Ti3Au is a metallic conductor, and has no energy gap. UAu2Si2 is a metal (Eg = 0 eV). It takes around 2.22 eV to lift an electron across the energy gap of Rb3AuP2Se8. For CaAuIn2, the energy gap is zero.